Laboratory data

Experiment gives C18H8N4O2 (C2/m, 296 K) a unit cell of a = 10.591 Å, b = 16.035 Å, c = 3.802 Å. Experiments find that C5H4 (P-1, 143 K) has a unit cell of 9.36 Å³ per atom.